The bandgap in Rb₃Sb₂Br₉ amounts to approximately 2.48 eV.

The bandgap of RbHfCuSe₃ is around 1.2 eV.